It takes around 2.58 eV to lift an electron across the energy gap of Y₂S₃.

With an energy gap of 2.5 eV, GaS is a semiconductor.

Rb₂InP₂S₇ has a wider energy gap (3.23 eV) than BaCeCuS₃ (1.8 eV).

Nb₂₁S₈ is a metallic conductor, and has no energy gap.

Consider Cs₂ZnGe₃S₈, which has an energy gap of approximately 3.32 eV.